Table 3. Bandgap of some solids
Material	Eg (eV)
sodium iodide	5.9
TlPb2Br0.5I4.5	2.39